Take the band gap of TaCuS3 to be around 1.24 eV. $E_g$(CuInS1.2Se0.8) = 1.16 eV. Bi2Te1.5S1.5 exhibits a band gap of 0.2 eV. The band gap of CuS2 is 0 eV, as it is metallic. The conduction band of Li4CdGe2S7 lies 3.6 eV above its valence band. Cu3AsS4 has a band gap of about 1.24 eV.